The band gap in BaZrN2 amounts to about 1.97 eV. Another example is BaZr0.5Sn0.5O3, with a band gap of 4.2 eV. BaBi4Ti4O15 is a wide-gap material. Its band gap is 3.3 eV. With a band gap of around 2.58 eV, BaCdGeS4 is a semiconductor.